Take the forbidden gap of Bi₂InTaO₇ to be approximately 2.81 eV. The forbidden gap of Ga0.2In1.8Se3 is 1.98 eV. Ga1.04In0.96P2 is a semiconductor whose forbidden gap is 1.9 eV. The valence and conduction bands of Ba₂GdInSe₅ are separated by about 2.24 eV. Ba₂In₂Si₃O₁₀S's forbidden gap is approximately 4.64 eV. The accepted value for the forbidden gap of InAs0.76P0.24 is approximately 0.61 eV. Zn₂In₂O₅ is a semiconductor. Its forbidden gap is approximately 2.9 eV. InBr is characterized by a forbidden gap of 2.13 eV. The accepted value for the forbidden gap of In(OH)₃ is 5.15 eV. Nb₃In is a metallic conductor, and has no forbidden gap.